CdSnAs2 has a 0.26 eV bandgap. MnCd4Te5's bandgap is around 1.72 eV.